| Compound | Band gap (eV) |
|---|---|
| GdRh₃B | 0 |
| LaGdCuO₄ | 1.8 |